formula, source, Debye temperature [K]
"TaS2 (P63/mmc, 2H, CDW state, calorimetric)", measured, 249
"CaF2 (Fm-3m, elastic)", measured, 513.6
"Ti3Sb (Pm-3n, polycrystal, calorimetric)", measured, 251
"BaMn2As2 (I4/mmm, tetragonal ThCr2Si2-type, calorimetric)", measured, 246
"H2 (P63/mmc, elastic)", measured, 111
"Ni3In (P63/mmc, calorimetric)", measured, 297
"LaFe4As12 (Im-3, polycrystal, calorimetric)", measured, 421
"ZnO (P63mc, calorimetric)", measured, 440
"AmAl2Pd5 (I4/mmm, polycrystal, calorimetric)", measured, 295
"CrSb2 (Pnnm, calorimetric)", measured, 291.1
"ZrV2 (Fd-3m, polycrystal, elastic, 295 K)", measured, 229.5
"BaIr2 (Fd-3m, polycrystal, calorimetric)", measured, 147